The band gap is 2.9 eV for Gd₂InSbO₇, 1.46 eV for Gd₄O₄Se₃, 5.87 eV for Gd₃Al₅O₁₂, 0.46 eV for PbGd₂Te₄, 1.8 eV for LaGdCuO₄ and 1.2 eV for Gd1.05Sc0.95Se3.